SiSbTe3 possesses a bandgap of about 0.6 eV. The bandgap of Gd4Sb3 is 0 eV, as it is metallic. Eu(CdSb)2 is a semiconductor. Its bandgap is 0.52 eV. How wide is the bandgap in Cu2.95SbSe4? It's about 0.29 eV. For U3Sb4Rh3, the bandgap is zero. Antimony(III) fluoride (SbF3) is known to have a bandgap of approximately 4.3 eV. Pb7Sb8S19 exhibits a bandgap of about 1.4 eV. The valence and conduction bands of Ba2DySbO6 are separated by 4.52 eV. EuZn2Sb2 exhibits a bandgap of about 0.45 eV. What is the bandgap of LaAuSb2? It has none, as it is a metal.